Going from Pb0.975Na0.025Se0.5S0.25Te0.25 to cerium(III) telluride, the gap rises from 0.28 eV to 1.2 eV. How wide is the gap in dibismuth tritelluride (Bi2Te3)? It's 0.15 eV. Nb3Te has a gap of 0 eV. It is a metal. Zn3Pb3TeP2O14 is a wide-gap material. Its gap is 4.9 eV. Cd0.9432Zn0.0568Te is known to have a gap of around 1.55 eV. Pb0.8Sn0.2Te (Eg = 0.2 eV) is a narrow-gap material. The gap of potassium hexaiodotellurate(IV) (K2TeI6) is 1.38 eV. The gap of Cd0.877Zn0.123Te (1.58 eV) is narrower than that of K6CdTe4 (2.51 eV).